$E_g$(Ba₃(VO₄)₂) = 3.8 eV. Take the gap of barium calcium tungstate (Ba₂CaWO₆) to be about 3.6 eV. Li₂BaGeSe₄'s gap is 2.4 eV. What is the gap of BaCo₂Al₉? It has none, as it is a metal. Ba0.4Sr0.6Nb2O6 is known to have a gap of 3.35 eV. Ba₃N is metallic, so its gap is 0 eV. Ba₂YInSe₅ is a semiconductor with a gap of 2.31 eV. BaHf0.331Zr0.669S3 possesses a gap of 1.88 eV. Take the gap of BaNb₂P₂O₁₁ to be 3.55 eV. Another example is Ba₂ScSbO₆, with a gap of 4.2 eV.